Table 8. Band gap of some solids
Material	Eg (eV)
EuAuIn	0
La2Au3Sn6	0
AuTl2	0
AuSn	0
Tl2Au4S3	1.63
Ag3AuTe2	0.58